The band gap is 2.59 eV for Ca₅Mg₄(VO₄)₆ and 3.7 eV for Cs₂LiVO₄.